Experimental results

Task: give the experimental result for HoH3(CO2)3 (R3m, powder).
Answer: unit cell a = 10.385 Å, c = 3.945 Å

Task: give the experimental result for ScCuO2 (R-3m, 3-layer polytype, film, 240 nm).
Answer: unit cell c = 17.087 Å